Some typical values of the band gap are 3.9 eV for Ag2Ta4O11, 0 eV for CdAg, 3.2 eV for AgCl, 0 eV for Ag5Zn8, 1.9 eV for AgHgAsS3 and 0 eV for YbAgCu4.